Laboratory data

According to lab measurements, Dy3Al2Ni6 (Im-3m) has a unit cell of a = 8.918 Å, 16.12 Å³ per atom.
According to lab measurements, K2Na4Co2O5 (P42/mnm) has a unit cell of a = 6.344 Å, c = 10.303 Å.
According to lab measurements, Gd(BO2)3 (C2/c) has a unit cell of c = 6.247 Å.
In the laboratory, Sr5Si3 (I4/mcm, 298 K) shows a unit cell of a = 8.089 Å, c = 15.733 Å, 32.17 Å³ per atom.
In the laboratory, LaZn5 (P6/mmm, 296 K) shows a unit cell of a = 5.465 Å, c = 4.257 Å, 18.36 Å³ per atom.
According to lab measurements, MnNi0.84V0.16Ge (Pnma, TiNiSi-type orthorhombic, 300 K) has a unit cell of a = 6.04 Å, b = 3.78 Å, c = 7.12 Å.
In the laboratory, PH5C2O6 (P21/c) shows a unit cell of 10.19 Å³ per atom.
In the laboratory, Si6H12C4N2O13 (C2/c) shows a unit cell of 10.09 Å³ per atom.